La4FeSb2S10
Bandgap: 1.0 eV

CdLa2O2Se2
Bandgap: 3.3 eV

LaBS3
Bandgap: 3.18 eV

LaH3
Bandgap: 1.87 eV